Values from experiment

## MnCoSi (Pnma, polycrystal): Sommerfeld electronic heat-capacity coefficient (a measure of the density of states at the Fermi level) of metallic, antiferromagnetic MnCoSi with 5% of the Si replaced by Ge, per mole of formula units; unsubstituted MnCoSi gave 6.7 mJ/(mol K^2) in the same study
Measured results
value: 5.2 mJ/(mol K^2)